What is the band gap of Ga? It has none, as it is a metal. The band gap in InGaZn9O12 amounts to around 3.02 eV. What is the band gap of GaPO4? It is approximately 7.1 eV. The conduction band of Na2Ga2SnS6 lies 2.29 eV above its valence band.